Reported measurements

compound & method & value [cm-1/GPa] \\
\hline
Sb2Te3 (R-3m): Pressure coefficient dω/dP of the upper Eg Raman mode at 4.0 GPa hydrostatic pressure (124.3 cm-1 there), linear fit in the rhombohedral phase above the 3.5 GPa slope change, room temperature; positive means the mode stiffens & experiment & 2.52 \\
ZrSiTe (P4/nmm): Linear pressure coefficient of the B1g Raman mode (Si atoms moving along c) of ZrSiTe under external pressure from 0 to 10 GPa (pressure, not biaxial strain); positive means the mode hardens on compression & experiment & 2.9 \\
C (Fd-3m): Initial slope a1 of the zone-centre optical phonon frequency with hydrostatic pressure, in the fit w = w0 + a1 P + a2 P^2 up to 140 GPa (a2 = -0.00365 cm-1/GPa^2); positive means the frequency rises under compression & experiment & 2.83 \\
Sb2Te3 (R-3m, nanostructure): Zero-pressure slope dω/dP of the lower A1g Raman mode (70.58 cm-1), the linear term of a quadratic fit over the rhombohedral phase up to about 10 GPa; positive means the mode stiffens under pressure & experiment & 4.42 \\
ZnGa2Se4 (I-4, defect chalcopyrite, 300 K): E3(TO), linear coefficient at zero pressure & experiment & 5.43 \\
Cd(GaS2)2 (I-4, 295 K): Zero-pressure slope with hydrostatic pressure of the A-symmetry Raman mode at 309.9 cm-1, linear term of a quadratic fit; positive means stiffening on compression & experiment & 5 \\
Sb2S3 (Pnma, powder, 300 K): Linear coefficient, at zero pressure, of the 100.4 cm-1 Ag Raman mode's frequency under hydrostatic pressure (not uniaxial stress); positive means stiffening on compression & experiment & 0.6 \\
AlN (P63mc, wurtzite): A1(TO), hydrostatic pressure & experiment & 4.35 \\